CeCoIn5 is a metal, with no bandgap.

InOOH (E_g = 3.7 eV) is a wide-gap material.

With a bandgap of 1.78 eV, CsInSn2Se6 is a semiconductor.

The bandgap is 1.23 eV in AgInSe2, against 1.02 eV in CuIn0.88Ga0.12Se2.

For AgInS2 (chalcopyrite), the bandgap is around 1.9 eV.

The bandgap of In0.93Ga0.07As (0.48 eV) is narrower than that of NaIn0.9Fe0.1O2 (2.8 eV).

The conduction band of Cd3In2Te6 lies around 1.16 eV above its valence band.

Take the bandgap of InBO3 to be around 5.3 eV.